compound & method & heat capacity [J/(mol K)] \\
\hline
SrCO3 (Pnma, 298.15 K) & experiment & 86.5 \\
B2O3 (P3121, 298.15 K) & experiment & 62.8 \\
Mg(OH)2 (P-3m1, 298.15 K) & experiment & 77 \\
MnO2 (P42/mnm, 298.15 K) & experiment & 54.09 \\